Sr3.00N0.97O0.050Bi1.060 is characterized by a band gap of 0.89 eV. What is the band gap of Ba0.5Sr0.5Nb2O6? It is around 3.4 eV. The conduction band of Sr2CoGe2S6O lies 2.77 eV above its valence band. SrNi2P2 is metallic, so its band gap is 0 eV.